calcium fluoride
Forbidden gap: 12.0 eV

calcium plumbate (Ca2PbO4)
Forbidden gap: 2.94 eV